Some typical values of the band gap are 0 eV for CeRhGe₃, 0 eV for PdRhO₂, 0 eV for YRS (YbRh₂Si₂), 0 eV for Rh₂Sr, 0 eV for La₃Rh₄Pb₁₃ and 0 eV for La₂Rh₃Ge₅.